Cs3Sb1.7Bi0.3Cl9 exhibits a bandgap of 2.85 eV. The valence and conduction bands of BiOBr0.625I0.375 are separated by about 1.84 eV. BiNiO3 exhibits a bandgap of 1.1 eV. LiMgBi (Eg = 0.4 eV) is a narrow-gap material.